SnSe0.67S0.3I0.03
Bandgap: 0.97 eV

HgIBr
Bandgap: 2.7 eV

Cs₂Au₂I₆
Bandgap: 1.31 eV

LiIn(IO₃)₄
Bandgap: 4.27 eV